Take the band gap of LaBiSSeO to be 0.5 eV. Hg3Bi2S2Cl8 is known to have a band gap of approximately 3.26 eV. The accepted value for the band gap of Mg3Sb1.5Bi0.5 is approximately 0.28 eV. Bi3Ni is a metal (Eg = 0 eV). It takes approximately 0.17 eV to lift an electron across the band gap of Mn(BiTe2)2. The valence and conduction bands of KBiP2S6 are separated by 2.3 eV. BiCuSeO has a band gap of about 0.8 eV. Bi4Rh is a metal (Eg = 0 eV). Take the band gap of Ba2BiInSe5 to be 1.4 eV. Yttrium bismuthide (YBi) is metallic, so its band gap is 0 eV.